Table 1. Gap of some solids
Material	Eg (eV)
K2ZnSn2Se6	1.71
KTaO3 (perovskite)	3.57
KSb	0.9
KB3P2S10	3.49